Table 6. Bandgap of some solids
Material	$E_g$ (eV)
EuAuIn	0
Ga0.2In0.8Sb	0.23
HgGaInS₄	2.41
Ga1.4In0.6O3	3.98